The band gap is 0.12 eV for EuCu3Fe4O12, 2.5 eV for FeCr2O4, 2.2 eV for Fe2O3, 3.4 eV for BaZr0.96Fe0.04O3, 0.35 eV for FeGa2.466Al0.534 and 0 eV for Ga4Fe3.